The gap is 1.48 eV for chromium(III) bromide (CrBr3), 2.03 eV for Hg2TeBr3, 1.84 eV for BiOBr0.625I0.375, 2.74 eV for rubidium germanium tribromide, 0.22 eV for bismuth monobromide (BiBr) and 2.72 eV for CdSnSBr2.